Measured properties

[measured] Si (Fd-3m, film, 4.2 K): Wavelength of the no-phonon band-edge exciton emission (excitonic gap) of relaxed Si1-xGex at nominal Ge fraction x = 0.35, at 4.2 K; a longer wavelength means a narrower gap: value = 11873 A
[measured] NaAlSi (P4/nmm, powder, 295 K): Lattice constant c under 5.2 GPa of hydrostatic pressure (compression on all axes, not biaxial strain), down from 7.40 Å at 0.25 GPa: value = 7.12 A